The band gap in KBi3S5 amounts to 1.26 eV. With a band gap of about 2.2 eV, KSmGeSe4 is a semiconductor. Take the band gap of KHfCuS3 to be around 1.7 eV. How wide is the band gap in K10Zn4Ge4S17? It's approximately 3.34 eV.